| Crystal | E_g (eV) |
|---|---|
| NpPt₃ | 0 |
| NpSn₃ | 0 |
| Cs4HgSe4HO0.5 | 1.7 |
| Ba₂Sb₂O₂S₃ | 2.78 |
| SnI₂(O₃F)₂ | 4.08 |
| CuNb₃O₈ | 1.3 |